Ca₃AlSb₃ is a semiconductor whose band gap is 0.65 eV.

Going from Ca₃Ti₂O₇ to CaI₂, the band gap rises from 3.94 eV to 6.0 eV.

For CaO, Eg = 7.0 eV.

Ca₅Ga₂Sb₆ has a 0.43 eV band gap.

CF0.5's band gap is about 2.2 eV.